Band-gap energy
- Al(FeB)2: 0 eV
- ferrous chromite (FeCr2O4): 2.5 eV
- Y2Fe14B: 0 eV
- Gd2FeSbO7: 2.15 eV